| Compound | Eg (eV) |
|---|---|
| CuIr2S4 | 0.15 |
| calcium iridate (CaIrO3) | 0.34 |